| Compound | Band gap (eV) |
|---|---|
| zirconium disilicide (ZrSi2) | 0 |
| NiZr | 0 |
| BaHf0.057Zr0.943S3 | 1.87 |
| SnZr0.58Ti0.42Se3 | 0.78 |